For In(PO₃)₃, $E_g$ = 5.6 eV. For NiPS₃, the forbidden gap is approximately 1.6 eV. What is the forbidden gap of NbP? It has none, as it is a metal. The conduction band of GaAs0.6P0.4 lies about 1.91 eV above its valence band.